Tl4CdI6
Band gap: 2.8 eV

rubidium iodide
Band gap: 6.1 eV

BiOBr0.125I0.875
Band gap: 1.75 eV

potassium iodate (KIO3)
Band gap: 4.02 eV